Some typical values of the bandgap are 7.5 eV for YAl3(BO3)4 and 2.3 eV for NaFe(WO4)2.